Laboratory data

[measured] La (P63/mmc, polycrystal): Temperature at which dhcp La (P63/mmc) transforms to fcc on heating at ambient pressure; fcc is the stable phase above it: value = 310 degC
[measured] TiPd (Pmma): Martensite start temperature (cubic B2 to orthorhombic B19, on cooling) with 2 at.% Hf in place of Ti (Ti48Pd50Hf2), down from 527 degC in undoped TiPd: value = 494 degC